| composition | value [eV per unit strain], measured |
|---|---|
| CdSe (P63mc): Exciton deformation potential C1 of wurtzite CdSe: the shift common to the A, B and C exciton energies per unit strain along c (ezz, which accompanies basal biaxial strain) at fixed a, tension positive, leaving out the crystal-field term C3 that adds to it for the A exciton | -0.76 |
| ZnO (P63mc): Valence-band shear deformation potential D6 of wurtzite ZnO (Bir-Pikus Hamiltonian): couples the upper valence bands to the crystal-field split-off band under tensor shear strain e_xz between the c axis and a basal direction (e_xz is half the change of the right angle, in radians). Only the magnitude was measured; the minus sign is assigned. It is a band coupling, not a linear slope of the gap | -2.88 |